InSb₂Se₄Br is a semiconductor whose bandgap is approximately 1.35 eV. CsSn0.66Ge0.34Br3's bandgap is 1.9 eV. How wide is the bandgap in Ag₆PS₅Br? It's around 1.95 eV. Rb₂TeBr₆ is a semiconductor whose bandgap is 2.19 eV. Cs3Bi1.6Sb0.4Br9 possesses a bandgap of 2.52 eV. Cs₂PtBr₆ possesses a bandgap of around 1.88 eV. AgBr has a bandgap of 2.6 eV. CsPbBr2.7Cl0.3 exhibits a bandgap of 2.36 eV. The bandgap is 3.88 eV in CsPb2Cl0.93Br4.07, against 1.48 eV in Pb₃Se₂Br₂.